Measured properties

Researchers measured Zr (P6/mmm) and found that its Young's modulus is 118.3 GPa.
When Fe0.66Al0.34 (Pm-3m, B2 (CsCl type)) is measured, the Young's modulus is 200 GPa.
Researchers measured Zr0.46Nb0.54C (Fm-3m) and found that its Young's modulus is 445 GPa.
When Er2Si2O7 (C2/m, ceramic, beta (type C), 300 K) is measured, the Young's modulus is 182 GPa.
Researchers measured Fe4N (Pm-3m, film) and found that its Young's modulus is 157 GPa.
When NiAl (Pm-3m) is measured, the Young's modulus is 195 GPa.
Researchers measured Zr2Ni (I4/mcm, polycrystal) and found that its Young's modulus is 76.82 GPa.
Researchers measured Ta0.04V0.96C (Fm-3m) and found that its Young's modulus is 430 GPa.
Researchers measured Ta5TiC6 (Fm-3m) and found that its Young's modulus is 544 GPa.
When Fe0.952Ni0.048 (Im-3m) is measured, the Young's modulus is 199 GPa.
When TiSi (Pnma, polycrystal) is measured, the Young's modulus is 255 GPa.
Researchers measured NbC (Fm-3m) and found that its Young's modulus is 488 GPa.